The energy gap in K2Cd(SeO3)2 amounts to 4.77 eV.

$E_g$(Pb0.4Ca0.3Sr0.3MoO4) = 3.4 eV.

BaTeO3 (P21/m)'s energy gap is approximately 3.7 eV.

Holmium orthoniobate (HoNbO4) ($E_g$ = 4.93 eV) is a wide-gap material.

With an energy gap of about 5.4 eV, zinc silicate (Zn2SiO4) is an insulator.

Zn0.4Mg0.6WO4 is a wide-gap material whose energy gap is 4.76 eV.